Laboratory data

According to lab measurements, NbSe2 (P63/mmc, for the 3d5/2 line, counted from the Fermi level, at room temperature, by x-ray photoemission, on a sample crystallised from an amorphous precursor, for Nb) has a core-level binding energy of 203.18 eV.